With a band gap of about 3.44 eV, CaMnGe₂O₆ is a wide-gap material.

Consider germanium diarsenide, which has a band gap of about 1.06 eV.

For germanium monotelluride, the band gap is 0.7 eV.

Na₄MgGe₂Se₆ exhibits a band gap of 2.53 eV.

Y₅Ge₃ has no band gap: it is a metal.

The accepted value for the band gap of Sr₂CoGe₂S₆O is approximately 2.77 eV.